Laboratory data

compound, source, electron mass [m_e]
CdGeAs2 (I-42d), lab-measured, 0.02